LaPt₂ has a bandgap of 0 eV. It is a metal.

LaFeSiH has no bandgap: it is a metal.